Gd1.05Sc0.95Se3 has a 1.2 eV band gap.

Take the band gap of gadolinium fluorosulfide to be 2.53 eV.

Mn₂CoGa is a metal ($E_g$ = 0 eV).

UGa₅Ni is metallic, so its band gap is 0 eV.

The band gap of Li₃GaP₂ is 2.18 eV.

With a band gap of 2.84 eV, CuAl0.5Ga0.5O2 is a semiconductor.

Another example is Cu2Ga2.4ZnS5.6, with a band gap of 2.3 eV.

Ho₃GaS₆ is characterized by a band gap of around 3.03 eV.

The accepted value for the band gap of InGaS₃ is approximately 2.73 eV.

LaMg₆Ga₆S₁₆ possesses a band gap of around 3.0 eV.